Values from experiment

Bi2S3 (Pnma): Linear compressibility -(1/b) db/dP of Bi2S3 at room pressure along the Pnma b axis (b = 3.9717 A, the ribbon direction) under hydrostatic pressure; positive means the axis shortens | lab-measured | value 4.1 1e-3 1/GPa
Mg2SiO4 (Pnma): Linear compressibility of forsterite along its shortest axis (4.76 A; a in Pbnm, c in Pnma): fractional shortening per GPa of hydrostatic pressure, linear fit over 0-17.2 GPa at room temperature; positive means the axis shrinks | lab-measured | value 1.354 1e-3 1/GPa
CdCO3 (R-3c, powder, 295 K): Mean linear compressibility of the hexagonal c axis, -d(c/c0)/dP, from 0 to 7.3 GPa at room temperature (positive means c shrinks under pressure; run 2, c0 taken from the recovered sample) | lab-measured | value 6.21 1e-3 1/GPa
CdCO3 (R-3c, powder, 295 K): Mean linear compressibility of the hexagonal c axis, -d(c/c0)/dP, from 0 to 7.6 GPa at room temperature (positive means c shrinks under pressure; run 1, c0 taken from the recovered sample) | lab-measured | value 6.51 1e-3 1/GPa
SiO2 (P42/mnm): Linear compressibility of the a axis of stishovite, -(1/a0) da/dP, from a linear fit between 0 and 5 GPa at room temperature (positive means the axis shortens) | lab-measured | value 1.28 1e-3 1/GPa
B13N2 (R-3m, powder, 295 K): Linear compressibility of the hexagonal a axis at zero pressure, -dln(a)/dP (positive means a shrinks under pressure), from a one-dimensional Murnaghan fit to room-temperature data up to 29.4 GPa | lab-measured | value 1.43 1e-3 1/GPa
GaCuO2 (R-3m, 3-layer polytype): Linear compressibility of the a axis of delafossite CuGaO2 under hydrostatic pressure, -(1/a)(da/dP); positive means the axis shortens | lab-measured | value 1.96 1e-3 1/GPa
YNi2B2C (I4/mmm, 295 K): Linear compressibility along the a axis, -(1/a) da/dP, at room temperature, from lattice parameters measured up to 12 GPa (positive means that a shrinks under pressure) | lab-measured | value 1.8 1e-3 1/GPa
Ca2SnO4 (Pbam, powder, 295 K): Linear compressibility of the c axis (c = 3.2658 Å, Pbam, along the chains of edge-sharing SnO6 octahedra) at room temperature, -(1/c) dc/dP; positive means the axis shortens under hydrostatic pressure. Data reach about 20 GPa; the fitted range isn't stated, so it needn't be the zero-pressure limit | lab-measured | value 1.87 1e-3 1/GPa
CdCO3 (R-3c, powder, 295 K): Mean volume compressibility, -d(V/V0)/dP, from a linear fit over 0 to 7.3 GPa at room temperature (positive means the cell shrinks under pressure; run 2, V0 taken from the recovered sample) | lab-measured | value 8.9 1e-3 1/GPa
B13N2 (R-3m, powder, 295 K): Linear compressibility of the hexagonal c axis at zero pressure, -dln(c)/dP (positive means c shrinks under pressure), from a one-dimensional Murnaghan fit to room-temperature data up to 29.4 GPa | lab-measured | value 2.41 1e-3 1/GPa
ZrN (Fm-3m): Initial relative pressure shift d ln(frequency)/dP of the lowest acoustic peak (179 cm-1 at 0.2 GPa) in the density-of-states-like Raman spectrum of ZrN (positive: stiffens under compression; data to 32 GPa, no pressure medium) | lab-measured | value 3.7 1e-3 1/GPa